PbO2 (Pbcn) was studied experimentally, and its unit cell equals a = 4.947 Å, b = 5.951 Å, c = 5.497 Å, 13.49 Å³ per atom.

UPb3 (Pm-3m, polycrystal, 295 K) was studied experimentally, and its unit cell equals a = 4.793 Å.

As measured, C2H6Cl5TaTe (Cmc21, 100 K) is found to have a unit cell of c = 10.752 Å.

As measured, HfMoTaRu (Pm-3m, B2 (CsCl type)) is found to have a unit cell of a = 3.216 Å.

H3OUF6 (Ia-3) was studied experimentally, and its unit cell equals a = 10.45 Å.

As measured, Cu4P2O9 (Pnma, 293 K) is found to have a unit cell of a = 8.088 Å, b = 6.27 Å, c = 13.384 Å.

KCr3O8 (C2/m) was studied experimentally, and its unit cell equals 14.85 Å³ per atom.

RbAg2As3Se6 (P21/c) was studied experimentally, and its unit cell equals 26.97 Å³ per atom.

K3GdP2O8 (P21/m, 293 K) was studied experimentally, and its unit cell equals 14.06 Å³ per atom.

H4CN (P21/c, 296 K) was studied experimentally, and its unit cell equals 7.62 Å³ per atom.

RbCl (Fm-3m, 293 K) was studied experimentally, and its unit cell equals a = 6.59 Å.

InNi3 (P63/mmc) was studied experimentally, and its unit cell equals a = 5.332 Å, c = 4.234 Å.

As measured, V2GaSn2 (Cmce) is found to have a unit cell of a = 5.603 Å, b = 18.798 Å, c = 6.719 Å, 17.69 Å³ per atom.

Nb2InC (P63/mmc, powder, 293 K) was studied experimentally, and its unit cell equals a = 3.169 Å, c = 14.352 Å.

As measured, CoIn2S4 (Fd-3m) is found to have a unit cell of a = 10.559 Å.

NbSnS2 (P63/mmc) was studied experimentally, and its unit cell equals a = 3.324 Å, c = 17.37 Å, 20.78 Å³ per atom.

RbH6C2S2NO4 (P21/c) was studied experimentally, and its unit cell equals 12.09 Å³ per atom.

As measured, Na5SiAs3 (P21/c) is found to have a unit cell of 23.03 Å³ per atom.

As measured, Hf6NiSb2 (P-62m) is found to have a unit cell of a = 7.656 Å, c = 3.621 Å.

K2CdPb (Ama2) was studied experimentally, and its unit cell equals a = 6.458 Å, b = 8.602 Å, c = 10.955 Å, 38.04 Å³ per atom.

As measured, C9H9ClNO3S (P-1, 293 K) is found to have a unit cell of 10.06 Å³ per atom.

BaPbO3 (C2/m) was studied experimentally, and its unit cell equals 15.47 Å³ per atom.

Ba2Li3NbN4 (C2/c, 296 K) was studied experimentally, and its unit cell equals a = 11.296 Å, b = 5.673 Å, c = 11.347 Å.

Ce5Ga3 (I4/mcm) was studied experimentally, and its unit cell equals a = 12.44 Å, c = 5.571 Å, 26.94 Å³ per atom.

LaOCl (P4/nmm) was studied experimentally, and its unit cell equals a = 4.119 Å, c = 6.883 Å.

As measured, Ba3ReO5Cl2 (Cmcm) is found to have a unit cell of a = 5.794 Å, b = 13.951 Å, c = 11.441 Å.

N2H12Zn3C3P3O12 (P-1, 293 K) was studied experimentally, and its unit cell equals 10.07 Å³ per atom.

As measured, BaAl4Se7 (Pc, 93 K) is found to have a unit cell of 25.32 Å³ per atom.

BaZnBi2 (I4/mmm, powder, tetragonal, SrMnBi2-type) was studied experimentally, and its unit cell equals a = 4.855 Å, c = 21.983 Å.

ZnSnAs2 (I-42d) was studied experimentally, and its unit cell equals a = 5.851 Å, c = 11.702 Å, 25.04 Å³ per atom.

FeTe0.95S0.05 (P4/nmm) was studied experimentally, and its unit cell equals a = 3.803 Å, c = 6.242 Å.

As measured, LuMn6Ge6 (P6/mmm) is found to have a unit cell of a = 5.211 Å, c = 8.134 Å.